- Ti2Mo3 (Im-3m): nanoindentation hardness (experimental) 5.7 GPa